Forbidden gap
- BaHf0.057Zr0.943S3: 1.87 eV
- LaSO: 2.56 eV
- Ag₃SbS₃: 1.8 eV
- Cu2ZnSn0.5Ge0.5S4: 1.94 eV